Table 6. Band gap of some solids
Material	E_g (eV)
Bi₂ZnOB₂O₆	3.03
bismuth titanium niobate	3.1
Bi₂Pt	0
AgSb0.3Bi2.7S5	0.6